Some typical values of the band gap are 2.8 eV for CaMg1.42Zn0.58N2, 3.85 eV for Mg3(VO4)2, 2.43 eV for LiMgP, 0 eV for MgZn2, 0.71 eV for Mg2Ge0.8Si0.2 and 1.9 eV for magnesium heptaboride (MgB7).